The energy gap of Li3Sb (hexagonal) is 1.0 eV. Li3AlP2 has an energy gap of about 2.75 eV. The energy gap of LiSi2N3 is 6.4 eV. LiMgP's energy gap is 2.43 eV. The energy gap of Li2BaSiSe4 (2.47 eV) is narrower than that of lithium indate (4.0 eV).